Band gap
- Li3AlN2: 4.4 eV
- C6Li: 0 eV
- Li2IrO3: 0.34 eV
- CsLiMoO4: 4.2 eV
- Li2MnSn3S8: 1.28 eV
- LiMgBi: 0.4 eV
- LiNb0.11Ta0.89O3: 4.01 eV
- LiNb0.94Ta0.06O3: 3.87 eV
- Li2WO4: 4.1 eV
- Li2MgGeO4: 5.47 eV